What is the bandgap of dicesium telluride (Cs2Te)? It is about 3.3 eV. Thulium monotelluride (E_g = 0.3 eV) is a narrow-gap material. Consider Cd0.9766Zn0.0234Te, which has a bandgap of approximately 1.51 eV. ZnCd4Te5 possesses a bandgap of 1.64 eV.